Laboratory data

Nb0.735Co2.265 (P63/mmc) | measured | Young's modulus 273 GPa
MgAl2O4 (Fd-3m, 294 K) | measured | Young's modulus 272 GPa
WSi2 (I4/mmm, tetragonal) | measured | Young's modulus 438 GPa
BaGa4Se7 (Pc, 289.85 K) | measured | Young's modulus 57.6 GPa
Ag3Sn (Pmmn) | measured | Young's modulus 75 GPa
Nb2AlC (P63/mmc, polycrystal) | measured | Young's modulus 294 GPa
Fe4N (Pm-3m, powder) | measured | Young's modulus 159 GPa
Ta0.33Fe0.335Al0.335 (P63/mmc) | measured | Young's modulus 290 GPa
Cu3Sn (Cmcm, polycrystal) | measured | Young's modulus 108.3 GPa
Ti3Zr2C3N2 (Fm-3m) | measured | Young's modulus 480 GPa
Y3Al5O12 (Ia-3d) | measured | Young's modulus 282 GPa
TaB2 (P6/mmm, powder) | measured | Young's modulus 551 GPa